PbI2 is characterized by a bandgap of 2.32 eV.

The conduction band of Rb2TeI6 lies around 1.43 eV above its valence band.

For La2IOs2, the bandgap is zero.

Tl4PbI6 is a semiconductor. Its bandgap is about 2.35 eV.